| compound | unit cell, measured |
|---|---|
| NaYF4 (Fm-3m) | a = 5.47 Å |
| Ba6Er2Ti4O17 (P63/mmc, powder, 12-layer hexagonal perovskite, 300 K) | a = 5.94 Å |
| Mn0.95Li0.05Te (P63/mmc, 290 K) | a = 4.13 Å, c = 6.7 Å |
| LiGaAs2O7 (C2, 293 K) | a = 6.64 Å, b = 8.18 Å, c = 4.7 Å |